The band gap is 3.3 eV for Sr0.95Ti0.995Cu0.005O3 and 2.15 eV for Cu3TiO4.